For SrAlGe, the band gap is zero. LiAlSe2 has a band gap of about 3.6 eV.